Reported measurements

formula	unit cell (measured)
C18H10O4 (P-1, 3-layer polytype, 173 K)	a = 6.9 Å, b = 7.04 Å, c = 7.78 Å
CdH4C3SBrN3 (Pbcn, 296 K)	a = 10.83 Å, b = 7.83 Å, c = 17.81 Å, 14.5 Å³ per atom
Sr3CaIr2O9 (P21/c, 300 K)	13.2 Å³ per atom
LaOCl (P4/nmm)	a = 4.12 Å, c = 6.88 Å